Experimental results

| compound | unit cell, measured |
|---|---|
| P2O3 (P21/m) | 16.60 Å³ per atom |
| InH12S2NO12 (P21) | 9.24 Å³ per atom |